Mn3GaN (Pm-3m): Size of the total entropy change at the magnetic phase transition of Mn3GaN with 5% of the Ga replaced by Fe (it falls as more Fe is added) | experimental | value 9.2 J/(kg K)